- Y2.1Te3 (Fddd): unit cell (experimental) c = 25.9 Å
- MnP4H24C6N2O14 (P-1, 293 K): unit cell (experimental) 8.90 Å³ per atom